Laboratory data

By experiment, one obtains for Mo0.75Re0.25 (Im-3m) a unit cell of a = 3.135 Å.
Measurements on HoPH5CO7 (P-1, 296 K) yield a unit cell of 10.48 Å³ per atom.